The band gap is 4.15 eV for CsPbCO3F, 0 eV for Nb6C5, 3.5 eV for calcium titanium oxide (CaTiO3) and 0 eV for Ca5C60.